For YbRh2Si2, the forbidden gap is zero. Yb3In3Ge2Au is a metal (E_g = 0 eV). YbInCu4 has a forbidden gap of 0 eV. It is a metal. YbVO4 has a forbidden gap of approximately 3.79 eV. YbMnO3 has a 1.35 eV forbidden gap. The forbidden gap of Ge2Pd2Yb is 0 eV, as it is metallic. The forbidden gap is 1.6 eV in LaYbS3, against 1.0 eV in YbS. Lu0.5Yb0.5VO4 is known to have a forbidden gap of 3.66 eV. What is the forbidden gap of YbMo6Se8? It has none, as it is a metal.